Reported measurements

Researchers measured AlNi3 (Pm-3m) and found that its positron lifetime is 112 ps. Researchers measured Ta (Im-3m, on a high-purity foil) and found that its positron lifetime is 120 ps. Researchers measured ZnO (P63mc, on a single crystal) and found that its positron lifetime is 170 ps.